The energy gap of GaSe (2.05 eV) is narrower than that of Ga0.6In1.4Se3 (2.09 eV). E_g(CdGa2O4) = 3.5 eV. The energy gap in Ga0.51In0.49P amounts to 1.9 eV.